InSn is metallic, so its bandgap is 0 eV.

E_g(LiBa2InS4) = 3.05 eV.

The bandgap in Hg3In2Te6 amounts to about 0.72 eV.

Indium oxide's bandgap is 2.8 eV.